BaPd(IO3)4
Band-gap energy: 1.97 eV

Ba3FeS4Cl
Band-gap energy: 1.65 eV

BaZnBi2
Band-gap energy: 0 eV

BaOs4P12
Band-gap energy: 0 eV

BaZr0.5Sn0.5O3
Band-gap energy: 4.2 eV

Ba3Lu4O9
Band-gap energy: 5.64 eV